For Na2FeH4C5(N2O)3, Eg = 2.45 eV.

Another example is Zr3N4 (I-43d), with a band gap of 1.6 eV.